EuErCuSe3 has a 1.79 eV band gap. Ba2AsSbSe5 is known to have a band gap of 1.43 eV. Nb2Se3 is a metal, with no band gap. The conduction band of Ga2SeTe2 lies 1.27 eV above its valence band.